[measured] SiO2 (P42/mnm, 297 K): Length of the four short (equatorial) cation-O bonds, averaged over Si and Al sites, in stishovite with about 1.9% of Si replaced by Al; up from 1.7580 A in undoped stishovite: value = 1.763 A
[measured] Ag2Te (P21/c, powder): Lattice constant c of the P21/c cell (beta 123.13 degrees) under 2.2 GPa of hydrostatic compression; it shrinks with pressure: value = 8.8827 A
[measured] NiS (P63/mmc): Shortest Ni-Ni distance, within the Ni3 triangles, of NiS in the R3m millerite structure at room temperature: value = 2.534 A
[measured] TaSe2 (P63/mmc, 80 K): In-plane lattice constant a of 2H-TaSe2 at 80 K under 15.5 GPa of hydrostatic pressure (down from 3.42621 A at 0.3 GPa and 150 K): value = 3.2946 A
[measured] BaTiO3 (P4mm, film): Repeat period along the growth direction of a (001) superlattice of 6 unit cells of BaTiO3 and 6 of SrTiO3 (12 perovskite cells in all), coherently strained to SrTiO3; uncertainty 0.1 A: value = 48.2 A
[measured] MnTe (P63/mmc, powder, 350 K): Lattice constant c of paramagnetic MnTe at 350 K under 1 GPa hydrostatic pressure: 6.670 A, down from 6.716 A at ambient pressure and 350 K: value = 6.67 A
[measured] GaN (P63mc, film): Length of the axial Sc-N bond (along c) in wurtzite ScxGa1-xN at x = 0.035; the matching Ga-N bond in pure GaN is 1.960 A: value = 2.073 A
[measured] C22H14 (P-1, powder): Lattice constant a (shortest axis) of pentacene at 1.99 GPa hydrostatic pressure, down from 6.256 A at ambient pressure: value = 6.102 A
[measured] FeSe2 (Pnnm, (Pnnm setting): Lattice constant a (Pnnm setting) of marcasite-type FeSe2 compressed by a quasi-hydrostatic (not uniaxial) pressure of 8.1 GPa at room temperature, down from 4.801 A at ambient pressure: value = 4.698 A
[measured] Mn3Ge (I4/mmm, film, 48 nm): Lattice constant c of epitaxial tetragonal Mn3Ge films, which showed no visible change as Ni replaced Mn from Mn2.94Ge up to Mn2.71Ni0.32Ge: value = 7.21 A
[measured] MnAl (P4/mmm, film): Lattice constant c at the Ni-rich end of tetragonal Mn60-xAl40Nix films: it falls from 3.48 A to this value as Ni replaces Mn (the tau phase forms below 7 at.% Ni): value = 3.21 A
[measured] CdAs2 (I4122): P-P bond length in the helical pnictogen chain when all the As of CdAs2 is replaced by P (x = 1) with the I4122 CdAs2 structure kept (alpha'-CdP2): value = 2.2104 A
[measured] TaAlO4 (C2/m): Lattice constant b of the orthorhombic Pbcn polymorph of AlTaO4 (alumotantite, 4 formula units per cell); the value for the Pbcn phase itself, not a difference from C2/m: value = 11.308 A
[measured] LaNiO2 (P4/mmm): Lattice constant c under a hydrostatic pressure of 12 GPa (down from 3.360 A at 0.3 GPa): value = 3.284 A
[measured] TiO2 (I41/amd, powder, 295 K): Distance from Zr on a Ti site to its four nearest Ti neighbours in anatase with 1 mol% Zr, longer than the matching Ti-Ti distance in pure anatase: value = 3.098 A
[measured] SnO2 (P42/mnm, film): Mean Pt-O bond length of six-coordinate Pt on the Sn site in rutile SnO2, the same from 5 to 10 at% Pt (uncertainty 0.005 A; Sn-O is 2.045 A): value = 2.005 A
[measured] Sb2Se3 (Pnma, powder, 300 K): Site-averaged Sb1-(Se/S)3 bond length in the SbX3 pyramid with one third of the Se replaced by S (Sb2Se2S), shortened from 2.674 Å in pure Sb2Se3: value = 2.596 A
[measured] VSe2 (P-3m1, powder, 295 K): Lattice constant a at room temperature of bulk 1T-VSe2 in its paramagnetic state (the same sample showed no clear magnetic order at the lowest temperatures measured): value = 3.3584 A
[measured] In3S4 (Fd-3m, powder): Mean octahedral (Fe,In)-S bond length in the spinel Fe0.85In2.1S4, with Fe on the octahedral sites only; 2.2% shorter than the 2.63 Å of Fe-free In2.67S4: value = 2.571 A
[measured] Fe3Sn2 (R-3m, 295 K): Lattice constant a (hexagonal axes) of R-3m Fe3Sn2 under a hydrostatic pressure of 1 GPa at room temperature: value = 5.3194 A
[measured] GaN (P63mc, film): Mean Sc-N nearest-neighbour bond length in wurtzite ScxGa1-xN at x = 0.26: value = 2.081 A
[measured] BiI (C2/m, 310 K): Lattice constant c of beta-Bi4I4 (C2/m, one layer per cell, monoclinic angle 107.96 deg) at 310 K; about half the 19.976 A of alpha-Bi4I4 (C2/m, two layers per cell, 92.93 deg) at 300 K: value = 10.494 A
[measured] FeSe2 (Pnnm): Lattice constant a (Pnnm) under 46 GPa at room temperature (4.801 A at ambient pressure): value = 4.404 A
[measured] SiNi (P213, powder, 300 K): Lattice constant a of NiSi when it takes the orthorhombic Pmmn (distorted CuTi-type, four atoms per cell) structure instead of P213, at ambient pressure: value = 3.2742 A